Some typical values of the band gap are 2.3 eV for BaCu₂S₂, 1.62 eV for Cu₃GdS₃, 1.52 eV for InCuSnS₄, 0 eV for Rb₃Cu₈Se₆, 2.2 eV for Cu₃NaSn₂O₆ and 1.45 eV for CuSe₂Cl.